composition & method & value [muB per metal atom] \\
\hline
Fe5Si3 (P63/mcm, powder, 5 K): Approximate saturation moment per metal atom (mean over Fe and Mn) at 5 K of ferromagnetic MnFe4Si3, which is Fe5Si3 with 20% of its Fe replaced by Mn & experiment & 1.5 \\
Mn2AlB2 (Cmmm, powder, 8 K): Ferromagnetic component of the canted ordered moment, averaged over the mixed Mn/Fe site, with 81% of the Mn in Mn2AlB2 replaced by Fe & experiment & 1.07 \\
Mn2AlB2 (Cmmm, 5 K): Saturation magnetization at 5 K, averaged per Mn or Fe atom, with 79% of the Mn in Mn2AlB2 replaced by Fe & experiment & 0.93 \\
Mn2AlB2 (Cmmm, 5 K): Saturation magnetization at 5 K, averaged per Mn or Fe atom, with 69% of the Mn in Mn2AlB2 replaced by Fe & experiment & 0.71 \\